It takes 2.36 eV to lift an electron across the band gap of caesium antimony bromide (Cs3Sb2Br9).

Take the band gap of Hg3AsSe4Br to be approximately 2.1 eV.

Cs2TiI2Br4 exhibits a band gap of approximately 1.38 eV.

The valence and conduction bands of mercuric bromide (HgBr2) are separated by 3.6 eV.

Another example is CsPb2Cl0.93Br4.07, with a band gap of about 3.88 eV.

How wide is the band gap in bismuth selenobromide? It's approximately 1.5 eV.

The band gap of Cs2AgTlBr6 (0.95 eV) is narrower than that of sodium bromate (4.85 eV).

For Cs2Sn0.5Ti0.5Br6, Eg = 1.82 eV.

Cs2SnCl4.86Br1.14 possesses a band gap of approximately 4.03 eV.